For Cs3(Sb0.43Bi0.57)2Br9, the bandgap is 2.11 eV.

It takes 1.6 eV to lift an electron across the bandgap of Pb3Sb8S15.

How wide is the bandgap in Cs3Sb2Br9? It's around 2.36 eV.

For YPtSb, the bandgap is about 0.16 eV.

BaRu4Sb12 has a bandgap of 0 eV. It is a metal.

Take the bandgap of Cs4MnSb2Cl12 to be 2.98 eV.

CuSbS2's bandgap is 1.5 eV.

The bandgap of Ca5Ga2Sb6 (0.43 eV) is narrower than that of Pb5Sb8S17 (1.5 eV).

The conduction band of Ca2Sb2O7 lies 4.02 eV above its valence band.